Ga0.2In1.8Se3
Band-gap energy: 1.98 eV

thallium indium selenide (TlInSe₂)
Band-gap energy: 1.21 eV